Table 5. Band-gap energy of some solids
Material	$E_g$ (eV)
CaIn2S4	1.98
BiSCl	1.89
Y4S3(Si2O7)	3.6
CuPS3	2.2
CeErS3	1.3
Tm2S3	2.43
Na3Cu4S4	0
LaSF	2.8
Al2S3	4.1
Eu2ZnGe2S6O	2.35